| Material | Band gap (eV) |
|---|---|
| scandium(III) iodate (Sc(IO3)3) | 4.52 |
| rubidium iodate (RbIO3) | 4.0 |
| BaPd(IO3)4 | 1.97 |
| zirconium(II) iodide | 0.1 |